Table 4. Band gap of some solids
Material	$E_g$ (eV)
Gd2InSbO7	2.9
YBa2Cu3O6	1.7
Cs4HgSe4HO0.5	1.7
tritin tetroxide (Sn3O4)	2.9